Forbidden gap
- SnP₂S₆: 2.3 eV
- Li₂CdSnS₄: 3.26 eV